Band gap
- Pd₂Sn: 0 eV
- Cu2ZnSnS0.92Se3.08: 1.19 eV
- Pd₂YSn: 0 eV
- K₃Rb₃Zn₄Sn₃Se₁₃: 2.6 eV